The band gap is 0.1 eV for PtSb2, 3.7 eV for SbTaO4, 0.58 eV for Ga0.877In0.123As0.112Sb0.888 and 0.24 eV for Mg3Sb1.1Bi0.9.